The valence and conduction bands of La5Cu6.33O4S7 are separated by around 2.0 eV. For BaHf0.365Zr0.635S3, the gap is approximately 1.89 eV.